Al2O3 (sapphire)
Band gap: 9.0 eV

Au5Al2
Band gap: 0 eV

AlSb
Band gap: 1.6 eV

Al0.66In1.34Se3
Band gap: 2.2 eV

Cu4Al3
Band gap: 0 eV

Cu1.1Al0.9Se1.9
Band gap: 2.61 eV